EuCu3Fe4O12
Band gap: 0.12 eV

Hf3Fe(CuS4)2
Band gap: 0.22 eV

Fe10Ti10O35
Band gap: 2.5 eV

UFe2Ge2
Band gap: 0 eV